{"formula": "Re (P63/mmc): Rise of the melting temperature per GPa of applied pressure (slope dTm/dP, positive means it melts hotter), measured from ambient pressure to 8 GPa", "source": "measured", "value [K/GPa]": 40}
{"formula": "Y2C3 (I-43d): Slope dTc/dP of the superconducting transition temperature of Y2C3 under hydrostatic pressure below 2 GPa: lower end of the reported range of 0.2 to 0.35 K/GPa (positive means Tc rises with pressure)", "source": "measured", "value [K/GPa]": 0.2}
{"formula": "FeAs (Pnma, powder): Pressure slope dTN/dP of the antiferromagnetic (spin-density-wave) ordering temperature of FeAs, from ambient pressure (TN = 70 K) to about 11 GPa; negative means TN falls under compression. TN is taken from the peak in dR/dT, in a diamond anvil cell with no pressure medium (only quasi-hydrostatic)", "source": "measured", "value [K/GPa]": -0.3}
{"formula": "Sr2RuO4 (I4/mmm): Slope of the superconducting transition temperature with hydrostatic pressure, dTc/dp, from a linear fit over 0 to 0.95 GPa (negative: Tc falls on compression, from 1.26 K at zero pressure)", "source": "measured", "value [K/GPa]": -0.24}